- Mn2AlB2 (Cmmm, powder, 2 K): Saturation magnetization at 2 K, averaged per Mn or Fe atom, with 90% of the Mn in Mn2AlB2 replaced by Fe: value (measured) 1.18 muB per metal atom
- Mn2AlB2 (Cmmm, powder, 3 K): Antiferromagnetic ordered moment, averaged over the mixed Mn/Fe site, with 54% of the Mn in Mn2AlB2 replaced by Fe (0.71 muB quoted for undoped Mn2AlB2): value (measured) 0.83 muB per metal atom